Going from SiSbTe₃ to magnesium metasilicate, the gap rises from 0.6 eV to 8.8 eV. For SrSiN₂, the gap is about 4.2 eV. Cd₄SiS₆ exhibits a gap of 2.75 eV.